Some typical values of the band gap are 2.06 eV for BaScCuS3 and 3.17 eV for Sr2ScO3CuS.